CdGa2O4
Band-gap energy: 3.5 eV

ThGa2
Band-gap energy: 0 eV

Ho3GaS6
Band-gap energy: 3.03 eV

In3GaAs4
Band-gap energy: 0.57 eV